Laboratory data

## PbS (Fm-3m, nanostructure): Hydrostatic pressure coefficient of the lowest exciton peak (confined gap) of 3.7 nm rock-salt PbS nanocrystals, linear fit from ambient to about 5 GPa (negative: red shift under compression)
Measured results
value: -50.1 meV/GPa

## Cu(OH)Cl (P21/c, powder, monoclinic Phase-I): mean dEg/dP of indirect gap, 0 to 7.2 GPa
Measured results
value: 13 meV/GPa

## BAs (F-43m): Rate at which the photoluminescence peak assigned to the indirect band gap of BAs falls under hydrostatic pressure (a positive number is a decrease), from 1.73 eV at 0 GPa to 1.62 eV at 19.4 GPa
Measured results
value: 5.15 meV/GPa

## AlN (P63mc): Hydrostatic pressure coefficient dEg/dP of the direct band gap of wurtzite AlN, from the absorption edge up to 2.7 GPa at room temperature (positive: the gap widens under compression; uncertainty 1 meV/GPa)
Measured results
value: 49 meV/GPa

## EuS (Fm-3m, powder, 295 K): Pressure coefficient of the band gap, 0 to 13.5 GPa
Measured results
value: -89 meV/GPa

## MnTe (P63/mmc, 295 K): Hydrostatic pressure coefficient dEg/dP of the indirect absorption edge of NiAs-type MnTe at 295 K, up to 9 GPa: -59 +/- 2 meV/GPa (negative means the gap, 1.272 eV at ambient pressure, narrows under compression)
Measured results
value: -59 meV/GPa

## InCuS2 (I-42d): Linear pressure coefficient dEg/dP of the direct band gap of chalcopyrite CuInS2 under hydrostatic pressure, measured up to about 10 GPa; positive means the gap widens on compression
Measured results
value: 24 meV/GPa

## AgReO4 (I41/a): Rate at which the optical energy gap of scheelite AgReO4 decreases with pressure in a diamond anvil cell (compression on all sides, not biaxial), below the 13 GPa transition; the positive number is a decrease, so dEg/dP is negative
Measured results
value: 75 meV/GPa

## YVO4 (I41/amd, zircon): direct gap, zircon phase
Measured results
value: 18.7 meV/GPa

## InP (P63mc, nanostructure): Linear hydrostatic pressure coefficient of the fundamental band gap (A transition) of wurtzite InP, from room-temperature photoluminescence fitted as E0 + alpha*P + beta*P^2; positive means the gap widens under compression (uncertainty 0.5 meV/GPa)
Measured results
value: 88.2 meV/GPa

## Cu2O (Pn-3m, 6 K): Pressure coefficient of the exciton Rydberg (binding) energy of Cu2O, not of the band gap itself, under hydrostatic pressure up to 8.5 GPa at 6 K; negative means the exciton binds more weakly on compression
Measured results
value: -2.4 meV/GPa

## SnO2 (P42/mnm, 7 K): Hydrostatic pressure coefficient of the exciton binding energy (positive: binding strengthens under compression)
Measured results
value: 0.87 meV/GPa

## CuWO4 (P-1, 295 K): pressure coefficient of the indirect band gap at ambient pressure
Measured results
value: -11 meV/GPa

## GaN (P63mc, film): Size of the shift of the near-band-edge photoluminescence lines per GPa of biaxial stress in the (0001) plane (compression raises the energy, tension lowers it); uncertainty 2 meV/GPa
Measured results
value: 27 meV/GPa

## Al2GaN3 (P63mc, 295 K): Linear pressure coefficient dE/dP of the direct band gap (absorption edge) of a wurtzite Al0.6Ga0.4N epilayer on sapphire at 295 K, as measured against applied hydrostatic pressure with no correction for the substrate; positive means the gap (4.72 eV at ambient pressure) widens under compression
Measured results
value: 37.2 meV/GPa

## CdSe (P63mc): Linear hydrostatic pressure coefficient dEg/dP of the direct band gap of wurtzite CdSe at room temperature; positive means the gap widens under compression
Measured results
value: 43.1 meV/GPa